Measured properties

formula	unit cell (experimental)
Mn2AsHO5 (Pnnm, 293 K)	a = 8.548 Å, b = 8.721 Å, c = 6.296 Å, 13.04 Å³ per atom